Q: What band gap has been measured for SrTi0.9Zr0.1O3 (Pm-3m, UV-visible absorption onset)?
A: 3.18 eV.